Values from experiment

In the laboratory, CrBi8O15 (P21/m) shows a unit cell of 16.14 Å³ per atom.

In the laboratory, C (Fd-3m) shows a unit cell of a = 3.567 Å, 5.67 Å³ per atom.

In the laboratory, Li3PrBi2 (P-3m1, 200 K) shows a unit cell of a = 4.667 Å.

In the laboratory, Er (P63/mmc) shows a unit cell of c = 5.587 Å.

According to lab measurements, C6H7ON3S (P21/c, 294 K) has a unit cell of 9.96 Å³ per atom.

According to lab measurements, Ga2I3 (P21/c) has a unit cell of 37.40 Å³ per atom.

In the laboratory, Sr2CdGe2S6O (P-421m, 296 K) shows a unit cell of a = 9.608 Å.

According to lab measurements, BaBe2Si2O7 (Pna21) has a unit cell of a = 9.79 Å, b = 4.63 Å, c = 11.01 Å, 10.40 Å³ per atom.

According to lab measurements, Ce2CN3Cl (Cmmm, 293 K) has a unit cell of a = 9.527 Å, b = 13.34 Å, c = 3.94 Å, 17.88 Å³ per atom.

In the laboratory, LiPF6 (R-3) shows a unit cell of a = 4.932 Å, c = 12.658 Å.

According to lab measurements, Fe7O9 (C2/m, monoclinic C2/m, 300 K) has a unit cell of a = 9.696 Å, b = 2.895 Å, c = 11.428 Å.

According to lab measurements, KPd2O3 (R-3m, 293 K) has a unit cell of a = 6.073 Å, c = 18.777 Å, 16.66 Å³ per atom.

In the laboratory, K3EuP2O8 (P21/m) shows a unit cell of 14.08 Å³ per atom.

In the laboratory, Tb3Mn2C6 (P63/m) shows a unit cell of c = 5.005 Å.

In the laboratory, Fe3Mo3N (Fd-3m, powder) shows a unit cell of a = 11.086 Å.

In the laboratory, C13H8Cl2O (C2/c) shows a unit cell of 11.50 Å³ per atom.